| Material | E_g (eV) |
|---|---|
| ZFO | 1.9 |
| zinc disulfide | 2.7 |
| Zn0.51Mn0.49Ga2Se4 | 2.38 |
| Zn0.83Cd0.17Se | 2.49 |
| LaZn3P3 | 0.4 |
| CZSiS | 3.04 |